C6H6 has a band gap of around 8.0 eV.

E_g(C5H6IN3O2) = 2.53 eV.

YC2 is metallic, so its band gap is 0 eV.

Nb2SnC is a metal (E_g = 0 eV).

Consider CuNi(CN)4, which has a band gap of around 2.7 eV.

C20H6F12N2S2's band gap is 2.91 eV.